Laboratory data

Experiment gives LaPt5 (P6/mmm) a unit cell of a = 5.393 Å, c = 4.388 Å, 18.42 Å³ per atom.
Experiments find that NaBO2 (R-3c) has a unit cell of a = 11.934 Å, c = 6.47 Å, 11.08 Å³ per atom.
Experiment gives NaFe2O3 (P-3m1) a unit cell of a = 3.047 Å, c = 7.778 Å, 10.42 Å³ per atom.
Experiment gives CrTaO4 (P42/mnm) a unit cell of a = 4.644 Å.
Experiments find that Cu6Hg3As4S12 (R3) has a unit cell of a = 13.75 Å, c = 9.36 Å, 20.43 Å³ per atom.
Experiments find that SnWO4 (Pnna) has a unit cell of a = 5.627 Å, b = 11.649 Å, c = 4.997 Å, 13.65 Å³ per atom.
Experiments find that Zn0.86Mn0.14Se (F-43m) has a unit cell of a = 5.703 Å.
Experiment gives UNiAl (P-62m) a unit cell of c = 4.048 Å.
Experiment gives IrTe2 (P-1, low-temperature triclinic stripe phase, 220 K) a unit cell of a = 3.955 Å, b = 6.654 Å, c = 14.434 Å.
Experiment gives CdIn2Se4 (P-42m, powder, 300 K) a unit cell of a = 5.814 Å, c = 5.815 Å.
Experiments find that LiAlH4 (P21/c) has a unit cell of 11.47 Å³ per atom.
Experiments find that Ca2Pb (Pnma) has a unit cell of a = 8.072 Å, b = 5.1 Å, c = 9.647 Å.
Experiments find that BeAgPO4 (P21/c) has a unit cell of 11.12 Å³ per atom.
Experiments find that CsVF4 (Pmmn, 295 K) has a unit cell of a = 7.767 Å, b = 7.766 Å, c = 6.574 Å.
Experiments find that DyNiSn (Pnma, polycrystal) has a unit cell of a = 7.101 Å, b = 4.45 Å, c = 7.646 Å.
Experiments find that NdCo4B (P6/mmm) has a unit cell of a = 5.094 Å, c = 6.857 Å, 12.84 Å³ per atom.
Experiment gives CsUCuSe3 (Cmcm, 153 K) a unit cell of c = 10.719 Å.
Experiment gives ThB6 (Pm-3m) a unit cell of a = 4.113 Å, 9.94 Å³ per atom.
Experiment gives LiO3 (Imm2) a unit cell of a = 3.053 Å, b = 4.931 Å, c = 5.197 Å, 9.78 Å³ per atom.
Experiments find that Co3Sn2S2 (R-3m, powder, rhombohedral shandite, hexagonal setting) has a unit cell of a = 5.376 Å, c = 13.155 Å.
Experiments find that C14H14N4O6 (P-1, 100 K) has a unit cell of a = 3.671 Å, b = 7.603 Å, c = 12.478 Å.
Experiment gives H4C6NF3 (P212121, 200 K) a unit cell of a = 3.854 Å, b = 6.322 Å, c = 24.792 Å, 10.79 Å³ per atom.
Experiment gives Zn2Mo3O8 (P63mc) a unit cell of a = 5.784 Å, c = 9.9 Å.
Experiments find that ZnGa2S4 (I-42m, 292 K) has a unit cell of c = 10.407 Å.
Experiment gives Li0.8Zn0.2Ge1.8Ga0.2N3 (Cmc21) a unit cell of a = 9.54 Å, b = 5.518 Å, c = 5.07 Å.
Experiments find that Mg3BeAl8O16 (P63mc) has a unit cell of a = 5.687 Å, c = 18.337 Å, 9.17 Å³ per atom.
Experiments find that Mn2SnW (Fm-3m) has a unit cell of a = 6.317 Å, 15.75 Å³ per atom.
Experiments find that CsTe (Pbam, powder) has a unit cell of b = 11.629 Å.
Experiments find that Sr2PdO3 (Immm, 296 K) has a unit cell of a = 3.534 Å, b = 3.982 Å, c = 12.841 Å.
Experiments find that C11H6ClN3O2 (P-1, 293 K) has a unit cell of 10.48 Å³ per atom.
Experiments find that Rb6U3Sb2P8S32 (R-3c, 296 K) has a unit cell of a = 14.906 Å, c = 44.895 Å, 28.23 Å³ per atom.
Experiments find that Gd3In2Ga3O12 (Ia-3d, powder, cubic garnet, 300 K) has a unit cell of a = 12.661 Å.